ScCuCa0.03O2
Bandgap: 3.9 eV

Sr₃Sc₂Cu₂Se₂O₅
Bandgap: 2.9 eV